Bandgap
- Ho4O4Se3: 1.34 eV
- holmium (Ho): 0 eV
- BiI0.3Br0.7: 0.2 eV
- Bi4Br3IO4: 2.02 eV
- cesium triiodide: 1.79 eV
- Cs3Cu2I5: 3.8 eV
- cesium antimony iodide: 2.04 eV
- C18H42Bi2I9N3: 2.02 eV
- NaAu(IO3)4: 2.6 eV
- CsNiI3: 1.47 eV